Reported measurements

In the laboratory, LiAlO2 (P41212, 298 K) shows a formation enthalpy of -1190 kJ/mol.
According to lab measurements, Co2MnSn (Fm-3m, give or take 0.029, at 298 K, by direct synthesis calorimetry) has a formation enthalpy of -62.5 kJ/mol.
According to lab measurements, Cu1.8Ag0.2GeS3 (Cc, 298 K) has a formation enthalpy of -211 kJ/mol.
According to lab measurements, HfN (Fm-3m, 298 K) has a formation enthalpy of -374 kJ/mol.
In the laboratory, Cd3P2 (P42/nmc, 298 K) shows a formation enthalpy of -120 kJ/mol.
According to lab measurements, BiI3 (R-3, at 298 K) has a formation enthalpy of -150 kJ/mol.
In the laboratory, C2H4N2O2 (P21/c) shows a formation enthalpy of -331 kJ/mol.
According to lab measurements, Cs2ThCl6 (P-3m1, 298 K) has a formation enthalpy of -2128 kJ/mol.
According to lab measurements, Na3Sb (P63/mmc, 298 K) has a formation enthalpy of -197.5 kJ/mol.
In the laboratory, YZn2 (Imma, powder, 298 K) shows a formation enthalpy of -143.8 kJ/mol.
In the laboratory, Li1.03In0.97 (Fd-3m, 298 K) shows a formation enthalpy of -51.6 kJ/mol.
According to lab measurements, RuSe2 (Pa-3, 298.15 K) has a formation enthalpy of -162.1 kJ/mol.
According to lab measurements, FeI2 (P-3m1, powder, 298.15 K) has a formation enthalpy of -118.1 kJ/mol.
According to lab measurements, NbAl1.3Cu0.7 (P63/mmc, 298 K) has a formation enthalpy of -129 kJ/mol.
In the laboratory, Cu3SbS4 (I-42m, powder, 298 K) shows a formation enthalpy of -248 kJ/mol.
According to lab measurements, NaVO3 (C2/c, 298 K) has a formation enthalpy of -1148 kJ/mol.
According to lab measurements, YF3 (Pnma, 298.15 K) has a formation enthalpy of -1718 kJ/mol.
In the laboratory, Co2MnGa (Fm-3m, powder, 298 K) shows a formation enthalpy of -120 kJ/mol.
According to lab measurements, KHF2 (I4/mcm, 298.15 K) has a formation enthalpy of -927.8 kJ/mol.
According to lab measurements, PaCl5 (C2/c, give or take 0.026, at 298 K, from enthalpies of solution) has a formation enthalpy of -1143 kJ/mol.
In the laboratory, YOF (R-3m, powder, 298 K) shows a formation enthalpy of -1235 kJ/mol.
In the laboratory, NdClO (P4/nmm, powder) shows a formation enthalpy of -1000 kJ/mol.
According to lab measurements, HoOF (R-3m, powder, 298 K) has a formation enthalpy of -1220 kJ/mol.
In the laboratory, CeSb (Fm-3m) shows a formation enthalpy of -252 kJ/mol.